{"formula": "Sr2MgSi2O7 (P-421m)", "source": "measured", "Eu2+ absorption energy [eV]": 2.82}
{"formula": "KI (Fm-3m)", "source": "measured", "Eu2+ absorption energy [eV]": 3.07}